Measured properties

compound	ordered moment (lab-measured) [μB]
EuNi2As2 (I4/mmm, at 2 K, by neutron diffraction, on a single crystal, for Eu)	6.75
BaMn2Bi2 (I4/mmm, ThCr2Si2-type, for Mn, 4 K)	3.83
Cr2ReO6 (P42/mnm, powder, for Cr, 2 K)	1.63
Mn (I-43m, for Mn)	1.7
Sr2MnO2Cu1.5Se2 (I4/mmm, for Mn)	4.1
NdZn (Pm-3m, at 4.2 K, by neutron diffraction, on a single crystal, for Nd)	2.52
NiCO3 (R-3c, at 4.5 K, by neutron diffraction, on a powder, for Ni)	1.9
Gd3Sc2Ga3O12 (Ia-3d, powder, for Gd, 2 K)	6.92
Co3B (Pnma, for Co)	1.116
Li2VSiO5 (P4/nmm, at 1.44 K, by neutron diffraction, on a powder, for V)	0.63
Tb2Sn2O7 (Fd-3m, powder, cubic pyrochlore, for Tb, 0.1 K)	5.8
BaFe2S2.76Se0.20 (Cmcm, for Fe, 6 K)	1.3
KFeO2 (Pbca, powder, for Fe)	3.91
NdFeAsO (Cmme, powder, orthorhombic 1111-type (ZrCuSiAs-derived), for Nd, 0.055 K)	1.25
Ca2CrSbO6 (P21/c, powder, for Cr, 2 K)	2.564
V3O5 (P2/c, powder, for V, 1.5 K)	1.28
Sc0.9Lu0.1MnSi (Pnma, for Mn, 2 K)	1.53
Pr2Ru2O7 (Fd-3m, at 1.5 K, by neutron diffraction, on a powder, for Ru)	1.48
TbCu2Si2 (I4/mmm, powder, for Tb, 4.2 K)	8.5
La2Co3 (Cmce, powder, for Co, along c)	0.85
CsCoO2 (C2/c, at 2 K, by neutron diffraction, on a powder, for Co)	3.09
CrPO4 (Cmcm, give or take 0.1, at 5 K, by neutron diffraction, on a powder, for Cr)	2.55
Li2Cu(WO4)2 (P-1, at 1.5 K, by neutron diffraction, on a polycrystal, for Cu)	0.65
Cr (Im-3m, for Cr)	0.4
InPtTm (P-62m, the amplitude of a modulated moment, at 1.6 K, by neutron diffraction, on a powder, for Tm)	5.59
Lu2V2O7 (Fd-3m, powder, for V, 5 K)	0.97
AgNiO2 (P6322, powder, 2H delafossite, charge-ordered tripled cell, for Ni, 4 K)	1.552
LaErO3 (Pnma, powder, for Er, 1.5 K)	6.78
GdCrO3 (Pnma, powder, for Cr, 20 K)	2.36
Ca2FeCuSeO3 (P-42m, powder, for Fe, 8 K)	4.02
CsCuCl3 (P6122, at 4.2 K, by neutron diffraction, on a single crystal, for Cu)	0.58
U2Pd2Sn (P4/mbm, for U)	1.89